| Material | Band gap (eV) |
|---|---|
| Al2CdSe4 | 2.95 |
| Ag2BaSnSe4 | 1.42 |
| ZrSSe | 1.46 |
| Cu2ZnSiSe4 | 2.2 |
| K2HgSnSe4 | 2.01 |
| Tl2In2SeS3 | 2.19 |
| RbHgSbSe3 | 1.75 |
| CsHfCuSe3 | 1.2 |
| GaSe0.7Te0.3 | 1.79 |
| AgGaSiSe4 | 2.63 |